The band gap of UPt₅ is 0 eV, as it is metallic.

PtNb is a metallic conductor, and has no band gap.

CeInPt₄ has no band gap: it is a metal.

Zr₅Pt₃ is a metallic conductor, and has no band gap.

Y₃Pt₄Ge₁₃ has no band gap: it is a metal.

PuPt₂In₇ is a metallic conductor, and has no band gap.

PtSbS has no band gap: it is a metal.

PtSb₂ exhibits a band gap of 0.1 eV.

What is the band gap of GePt? It has none, as it is a metal.

The band gap of CePt₂In₇ is 0 eV, as it is metallic.